uranium dialuminide
Band gap: 0 eV

Al₄SiO₈
Band gap: 7.7 eV

CeFe₂Al₁₀
Band gap: 0.06 eV

CeRhAl₄Si₂
Band gap: 0 eV

Cu₉Al₄
Band gap: 0 eV

V₅Al₈
Band gap: 0 eV